compound, source, value [mV per at.% Mg]
"Li (Im-3m, polycrystal): Rise in the open-circuit voltage of bcc Li-Mg against pure Li metal per at.% Mg, linear fit up to 20 at.% Mg (positive means that Mg lowers the chemical potential of Li)", experimental, 0.29